| compound | value [at.%], experimental |
|---|---|
| AlNi (Pm-3m, polycrystal, 1423 K): Solid solubility limit of Re at 1423 K in Ni-deficient B2 NiAl (45.8 at.% Ni, 53.2 at.% Al) in equilibrium with Re2Al, in at.% of all atoms (stated error 0.2 at.%) | 1 |
| PtS (P42/mmc, 1273 K): Solubility limit of Ni substituting for Pt in Pd-free PtS (cooperite) equilibrated at 1000 °C, as the maximum Ni content in atomic per cent (a phase-equilibrium limit, not a mixing enthalpy) | 3.3 |
| Ti3Al (P63/mmc, polycrystal): Solid solubility limit of Sc in D019 Ti3Al (about 6.4 at.% Sc). Sc preferentially occupies the Ti sublattice, the structure stays hexagonal, and Sc beyond the limit forms Sc2Al at grain boundaries | 6.4 |
| MnNi (Pm-3m, polycrystal): Upper bound on the solubility of Pb, replacing Mn, in B2 NiMn annealed at 850 degC: less than this share of all atoms dissolves, and the rest separates as a Pb-rich phase | 1 |
| Ti2Cu (I4/mmm, polycrystal, 1123 K): Solid solubility limit of Co in Ti2Cu at 850 °C, as Co's share of all atoms in the phase (equilibrium with neighbouring Co-Cu-Ti phases) | 6.6 |
| TiAl2 (I41/amd, polycrystal): Solubility limit of Zr in TiAl2 at 1000 °C, as Zr's share of all atoms | 12 |
| Mn5Si3 (P63/mcm, 295 K): Share of the 4d (chain) metal sites occupied by Fe in Mn3Fe2Si3 (40% of Mn replaced by Fe; a random distribution would give 40%) | 76.5 |
| TiCo3 (Pm-3m, polycrystal, 1273 K): Solubility limit of Ta in L1₂ Co3Ti at 1000 °C: the greatest Ta content, in at.% of all atoms, that the phase holds in equilibrium with fcc Co and Co7Ta2 (Ta mainly replaces Ti; the saturated phase is Co-rich, with about 10 at.% Ti) | 12 |
| AlFe (Pm-3m, polycrystal): Approximate solid solubility of Hf in B2 FeAl: Hf content of the primary FeAl dendrites in cast Fe50Al50-nHfn alloys saturated in Hf, where the excess forms HfFe6Al6 (lattice site of Hf not determined) | 0.5 |